It takes about 0.32 eV to lift an electron across the gap of FeP4.

YbNi4P2 is a metallic conductor, and has no gap.

It takes 0.7 eV to lift an electron across the gap of In3As1.989P1.011.

BaRh2P2 is a metal, with no gap.

FePSe3's gap is 1.3 eV.

KSrPS4 is a wide-gap material whose gap is 3.92 eV.

KH2PO4 is an insulator with a gap of around 7.0 eV.

Cs3AuP2Se8 has a 2.24 eV gap.

The accepted value for the gap of TlDyP2Se6 is 2.03 eV.

Cd2P3I has a 1.74 eV gap.